Os2Zr is a metal, with no band gap.

Os3Th7 has a band gap of 0 eV. It is a metal.

W3Os has a band gap of 0 eV. It is a metal.

B2OsSc is metallic, so its band gap is 0 eV.

What is the band gap of Y3Os8B6? It has none, as it is a metal.

The conduction band of Ca2Os2O7 lies about 0.24 eV above its valence band.